Thallium tetrathiophosphate is a semiconductor with a bandgap of 2.2 eV. Nickel sulphide is a narrow-gap material. Its bandgap is approximately 0.15 eV. CsInSnS₄'s bandgap is 2.92 eV. Co₃In₂S₂ is a metallic conductor, and has no bandgap. Ag₂MnSnS₄ exhibits a bandgap of 2.0 eV. Consider InSb₂S₄Cl, which has a bandgap of around 1.8 eV.